sodium vanadium trioxide
Bandgap: 3.1 eV

iron(III) vanadate
Bandgap: 2.1 eV

V3Re
Bandgap: 0 eV

trilithium vanadate
Bandgap: 3.87 eV

Ti0.9532V0.0468O2
Bandgap: 3.12 eV

Na2CaV4O12
Bandgap: 2.92 eV